The conduction band of SrNb2V2O11 lies approximately 2.01 eV above its valence band.

NpAl2 has a band gap of 0 eV. It is a metal.